Values from experiment

Researchers measured P (Cmce, along a, 300 K) and found that its thermal conductivity is 83 W/(m K).